Ti0.875V0.125O2 exhibits a band gap of 2.59 eV. The band gap in Mn2V2O7 amounts to 1.75 eV. CrVO4 is a semiconductor with a band gap of 2.6 eV. YbV2BiO8 is known to have a band gap of approximately 2.6 eV. V3In is metallic, so its band gap is 0 eV. What is the band gap of GaV4Se8? It is 0.17 eV.